Band gap
- PbGa2S4: 2.38 eV
- PbS: 0.41 eV
- AuPb3: 0 eV
- KPb2C2O6F: 3.9 eV